Trilithium phosphate (Li3PO4) has a band gap of 8.0 eV. Iron diphosphide is characterized by a band gap of 0.37 eV. Ti2Te2P has no band gap: it is a metal. MoNiP has no band gap: it is a metal.